Hf2Se3S and hafnium chloronitride (HfNCl) have band gaps of 1.35 and 3.5 eV, respectively.

Hafnium indium carbide is a metallic conductor, and has no band gap.

For hafnium disulphide, Eg = 1.96 eV.